The band gap is 1.57 eV for Tl2Hg3Se4, 2.39 eV for TlPb2Br0.5I4.5, 2.34 eV for TlSbP2S6 and 2.03 eV for TlDyP2Se6.